Forbidden gap
- KHfCuS3: 1.7 eV
- silver(I) sulfate (Ag2SO4): 3.86 eV
- Li4MgGe2S7: 4.12 eV
- Cu3YS3: 1.78 eV